PrLuSe₃
Band gap: 1.56 eV

UPt₂
Band gap: 0 eV

CePt₅
Band gap: 0 eV

CePtSi₃
Band gap: 0 eV

PtAs₂
Band gap: 0.5 eV

Pt₃Y₇
Band gap: 0 eV